BaSrZnWO₆ and BaAl₂O₄ have forbidden gaps of 3.5 and 5.8 eV, respectively.